SrY2O4
Bandgap: 6.1 eV

SrCdSnS4
Bandgap: 2.05 eV